Table 8. Bandgap of some solids
Material	E_g (eV)
CsCdTmTe3	2.01
CeTmS3	1.3